NiS2
Bandgap: 0.27 eV

Cu2ZnSn0.3Ge0.7S4
Bandgap: 1.98 eV

Cu2ZnGeS4 (orthorhombic)
Bandgap: 2.1 eV

Bi2Te1.5S1.5
Bandgap: 0.2 eV

Cu3AsS3
Bandgap: 1.0 eV

Y2S3
Bandgap: 2.58 eV